E_g(CsZnAgS2) = 2.12 eV.

For manganese thiophosphate (MnPS3), E_g = 3.0 eV.

ZnS0.5Te0.5 (E_g = 2.36 eV) is a semiconductor.

The band gap of Hf3SeS5 (1.73 eV) is narrower than that of K3Ta2S11 (2.21 eV).

Consider barium aluminum sulfide, which has a band gap of 4.1 eV.

LaMg6Ga6S16 (E_g = 3.0 eV) is a semiconductor.

What is the band gap of BaCu3InS4? It is around 2.02 eV.

The valence and conduction bands of Li2CoSn3S8 are separated by approximately 1.36 eV.

TlMo6S8 has no band gap: it is a metal.